For Tm(IO3)3, Eg = 4.1 eV.

The conduction band of TmSbPd lies 0.09 eV above its valence band.